The gap is 0 eV for SmCo₉Si₄, 3.5 eV for Sr₂Co(BO₃)₂, 3.55 eV for cobalt gallate (CoGa₂O₄) and 0 eV for Co₃In₂S₂.